- Yb2Si2O7 (C2/m, by differential thermal analysis): melting point (experimental) 2182 K
- Eu2O3 (Im-3m): melting point (experimental) 2623 K
- KF (Fm-3m): melting point (experimental) 1131 K
- NdSF (P4/nmm): melting point (experimental) 1658 K
- Ra (Im-3m): melting point (experimental) 973 K
- U (Im-3m): melting point (experimental) 1405 K
- SbI3 (R-3): melting point (experimental) 444.1 K
- La2Zr2O7 (Fd-3m): melting point (experimental) 2568 K
- BiI3 (R-3): melting point (experimental) 681.7 K
- Na2GeSe3 (P21/c): melting point (experimental) 850 K
- HBr (Fm-3m): melting point (experimental) 186.5 K
- V2O5 (Pmmn, by drop calorimetry): melting point (experimental) 951 K
- YbZn11 (I41/amd): melting point (experimental) 1028 K
- Th2Pd (I4/mcm): melting point (experimental) 1435 K
- Sm2O3 (Im-3m): melting point (experimental) 2613 K
- W2B (I4/mcm): melting point (experimental) 2943 K
- MgCl2 (R-3m): melting point (experimental) 987 K
- As2O3 (Fd-3m): melting point (experimental) 551 K
- Tb (Im-3m): melting point (experimental) 1629 K
- HfCo2 (Fd-3m): melting point (experimental) 1893 K
- PuGa2 (P6/mmm): melting point (experimental) 1537 K
- AsS (C2/c, powder): melting point (experimental) 578 K
- GeBr4 (Pa-3): melting point (experimental) 299 K
- LiSn (P2/m): melting point (experimental) 758 K
- TiSi2 (Fddd): melting point (experimental) 1753 K
- HfC (Fm-3m, polycrystal, 85.3% dense): melting point (experimental) 4232 K
- GdFeO3 (Pnma): melting point (experimental) 2070 K
- C20H42 (P-1): melting point (experimental) 309.8 K
- HgCl2 (Pnma): melting point (experimental) 550 K
- Ru7B3 (P63mc): melting point (experimental) 1873 K
- Co (Fm-3m): melting point (experimental) 1768 K
- C10H22 (P-1): melting point (experimental) 242.9 K